| composition | value [A], measured |
|---|---|
| CaCuO2 (P4/mmm, film): Out-of-plane lattice constant c of a (001) CaCuO2 film on NdGaO3, under a nominal in-plane biaxial strain of +0.1% (positive is tensile; from the lattice mismatch). This is the nearly unstrained reference for the same work's film on LaAlO3 (-1.8%, c = 3.200 A); bulk c is quoted as 3.181 A | 3.178 |
| KTaO3 (Pm-3m, film, 9.3 nm): Out-of-plane lattice constant at room temperature of an MBE-grown KTaO3 (001) film under 2.1% compressive biaxial in-plane strain, expanded from the unstrained 3.988 A | 4.063 |
| NiS (R3m, 293 K): Lattice constant a at 293 K of NiS in the NiAs-type (P63/mmc) structure instead of R3m millerite | 3.4395 |
| BeO (P63mc): Lattice constant a under 1.1 GPa of hydrostatic pressure (down from 2.6983 Å at ambient pressure) | 2.6928 |
| NiO (R-3m, powder): Cubic rock-salt cell edge of undoped NiO, the reference for a Li-doped powder series (1.6 to 6.2% of Ni replaced) | 4.17 |
| FeSe2 (Pnnm, 116 K): Lattice constant a (Pnnm) at 116 K under 3.64 GPa, the cold end of a cooling run at nearly constant pressure (4.751 A at 197 K and 3.68 GPa; the authors judge the change on cooling to be within uncertainty) | 4.7446 |
| AlF3 (R-3c, powder, 295 K): Hexagonal lattice constant c when compressed to 1.4 GPa (12.4456 Å at zero pressure) | 12.418 |
| BaO (Fm-3m, 295 K): Lattice constant a of the tetragonal PH4I-type (P4/nmm, two formula units per cell) phase formed from rocksalt BaO, measured under a pressure of about 180 kbar at room temperature | 4.397 |
| ZrO2 (P42/nmc, powder): Y-O bond length around a Y dopant on the Zr site in yttria-stabilized zirconia, from EXAFS; one value is quoted for both the tetragonal and cubic forms, with Y eight-coordinated and the compensating oxygen vacancies next to Zr (Y content not stated) | 2.33 |
| Mn3PdN (Pm-3m, powder, 400 K): Cubic lattice constant in the paramagnetic state at 400 K, above the Néel temperature of 316 K (thermal expansion included) | 3.997 |
| CaIrO3 (Cmcm, powder): Lattice constant a (Cmcm) under 9.72 GPa at room temperature, down from 3.14341 Å at zero pressure | 3.1011 |
| GaAs (F-43m): Sideways distance, projected onto the (001) plane, from a substitutional Zn atom in GaAs to its nearest As neighbours (not the full bond length); the expected value for the Ga site is 2.00 Å, with which it agrees at the method's coarse resolution | 1.94 |
| Ba2MnWO6 (Fm-3m, powder, 295 K): Mean W–(O/N) bond length, averaged over the disordered anion site, with N replacing 1.58 of the 6 O atoms per formula unit; longer than the W–O bond of 1.923 Å in undoped Ba2MnWO6 | 1.947 |
| Al2O3 (C2/m, powder): Mean cation-oxygen bond length at the 4-fold (tetrahedral) site, averaged over Al and Ga, in monoclinic Al1.3Ga0.7O3 (35% of Al replaced by Ga); it lengthens with Ga content, to 1.816 A at 90% Ga | 1.789 |
| FeNi3 (Pm-3m, polycrystal): Fe-Ni nearest-neighbour bond length from Fe K-edge EXAFS in L12 Ni3(Fe,Al), found not to change between Ni3Fe and alloys with 40 to 92% of the Fe replaced by Al (diffraction gives a mean neighbour distance of 2.52 A) | 2.49 |
| SiO2 (P3221): Lattice constant a of alpha-quartz under 1.97 GPa of hydrostatic compression; it shrinks from 4.91296 A at ambient pressure | 4.8307 |